Cu3Sn is a metallic conductor, and has no gap.

Cu1.96Zn0.99Ge0.28Si0.74Se4 is a semiconductor. Its gap is 1.86 eV.

Cu0.59Ga0.575Ge0.42S2's gap is approximately 2.41 eV.

Nb0.78Ta0.22CuO3 is known to have a gap of 1.97 eV.

The valence and conduction bands of CuSbS2 are separated by 1.5 eV.

For Cu2S (chalcocite), the gap is around 1.2 eV.